Reported measurements

According to lab measurements, FeSiO3 (Pbca, 295 K) has a transverse speed of sound of 3.605 km/s.